The band gap is 0 eV for CaCsFe₄As₄, 0.53 eV for CdGeAs₂, 2.91 eV for CsBaAsS₄ and 0.62 eV for Ga0.917In0.083As0.079Sb0.921.